LiCAF (LiCaAlF₆) has a 12.65 eV band gap. Lithium ditungstate has a 4.03 eV band gap.